Experimental results

## CeVO4 (I41/amd, powder, 300 K)
Measured results
unit cell: a = 7.399 Å, c = 6.496 Å

## BH12C6NO6 (C2221, 293 K)
Measured results
unit cell: a = 9.325 Å, b = 11.948 Å, c = 8.558 Å, 9.17 Å³ per atom

## Y2Mo4O15 (P21/c, monoclinic, 293 K)
Measured results
unit cell: a = 6.811 Å, b = 9.583 Å, c = 10.512 Å

## PbSbO2I (I4/mmm)
Measured results
unit cell: a = 4.007 Å, c = 13.627 Å

## CsHoCdTe3 (Cmcm, 293 K)
Measured results
unit cell: a = 4.473 Å, b = 16.802 Å, c = 11.727 Å, 36.72 Å³ per atom

## La3Ru8B6 (Fmmm, powder, Ca3Rh8B6-type orthorhombic)
Measured results
unit cell: a = 5.568 Å, b = 9.811 Å, c = 17.518 Å

## LiPH4CO3 (P21/c, 85 K)
Measured results
unit cell: a = 9.267 Å, b = 4.604 Å, c = 9.384 Å

## Fe0.4Co0.6B (Pnma)
Measured results
unit cell: a = 5.372 Å, b = 2.995 Å, c = 3.998 Å

## La2NiO4 (Cmce)
Measured results
unit cell: a = 5.462 Å, b = 12.561 Å, c = 5.497 Å, 13.47 Å³ per atom

## Ge0.6Sn0.4Sb2Te4 (R-3m)
Measured results
unit cell: a = 4.272 Å, c = 41.31 Å

## Sr2ZrTiO6 (Pm-3m)
Measured results
unit cell: a = 4.003 Å

## Na4Al3Si3ClO12 (P-43n)
Measured results
unit cell: a = 8.875 Å, 15.20 Å³ per atom

## LaCoPO (P4/nmm, powder)
Measured results
unit cell: a = 3.968 Å, c = 8.379 Å

## SnF2 (P212121)
Measured results
unit cell: a = 4.989 Å, b = 5.139 Å, c = 8.478 Å, 18.11 Å³ per atom

## ZrNiSn (F-43m, powder)
Measured results
unit cell: a = 6.115 Å

## C14H6Ag2N2NiO10 (P-1, 298 K)
Measured results
unit cell: 11.12 Å³ per atom

## BiSCl0.798I0.202 (Pnma)
Measured results
unit cell: a = 8.062 Å, b = 4.035 Å, c = 9.898 Å

## ZrGePt (Pnma, 295 K)
Measured results
unit cell: a = 6.658 Å, b = 3.975 Å, c = 7.665 Å, 16.91 Å³ per atom

## In0.988Pd2.844Cu0.168 (I4/mmm)
Measured results
unit cell: a = 4.123 Å, c = 7.31 Å

## La3V2N6 (I4/mmm)
Measured results
unit cell: a = 3.905 Å, c = 20.215 Å, 14.01 Å³ per atom

## NbTe2 (P-3m1, nanostructure)
Measured results
unit cell: a = 3.66 Å

## Zn0.92Sr0.08O (P63mc, wurtzite)
Measured results
unit cell: a = 3.253 Å, c = 5.211 Å

## CH4N2O (P4/nmm)
Measured results
unit cell: c = 5.551 Å

## Zn0.8572Cd0.1428S (P63mc)
Measured results
unit cell: a = 3.867 Å, c = 6.323 Å

## BaTl0.63In3.37 (I4/mmm)
Measured results
unit cell: a = 5.02 Å, c = 11.9 Å

## GdIrIn5 (P4/mmm)
Measured results
unit cell: a = 4.622 Å, c = 7.413 Å

## Eu0.962Ba0.038O (Fm-3m)
Measured results
unit cell: a = 5.156 Å

## C15H14S (P-1, 123 K)
Measured results
unit cell: 9.23 Å³ per atom

## Ni0.98Mg0.86Fe0.16C2O6 (R-3c)
Measured results
unit cell: a = 4.621 Å, c = 14.93 Å

## Rb (Im-3m, 12 K)
Measured results
unit cell: a = 5.59 Å

## Sm4Ti(SeO)4 (C2/m, powder, 295 K)
Measured results
unit cell: b = 3.797 Å

## C4N5S3Cl3 (P21/m, 293 K)
Measured results
unit cell: 17.36 Å³ per atom